Table 1. Energy gap of some solids
Material	Eg (eV)
Cs2Tl2Cl6	2.5
CsHgYSe3	2.54
CsVO3	3.1
CsAgTeS3	2.4
CsTe2O6	1.36
Cs3BAs2	1.8